Ba2DySbO6 has an energy gap of approximately 4.52 eV.

Cu3Sn has an energy gap of 0 eV. It is a metal.